Table 7. Energy gap of some solids
Material	$E_g$ (eV)
NiNb3S6	0
Nb3Si	0
CeNbO4	3.25
FeNbO4	2.05